Experimental results

Experiments find that MgTi2O5 (Cmcm, powder, pseudobrookite, along b, 298 to 873 K) has a linear thermal expansion coefficient of 11 10⁻⁶/K.
Experiments find that PdSn4 (Ccce, 298 K) has a linear thermal expansion coefficient of 18 10⁻⁶/K.
Experiment gives Al1.002Fe0.003HO2 (Pnma, 298 to 713 K) a linear thermal expansion coefficient of 9 10⁻⁶/K.
Experiments find that Mo0.786V0.214 (Im-3m, 310 to 1273 K) has a linear thermal expansion coefficient of 6.9 10⁻⁶/K.